The accepted value for the band gap of Ga0.2In0.8Sb is 0.23 eV.

The conduction band of Cu0.68Ga0.64Ge0.35S2 lies approximately 2.3 eV above its valence band.